Measured properties

- Zr0.8519Sc0.1481O1.9259 (P42/nmc, nanostructure): unit cell (measured) c = 5.1 Å